Experimental results

compound	value (experimental) [K]
CoBr2 (P-3m1, film, 1 layer): Curie temperature of the in-plane ferromagnetic order in a single CoBr2 layer on Au(111) (approximate)	14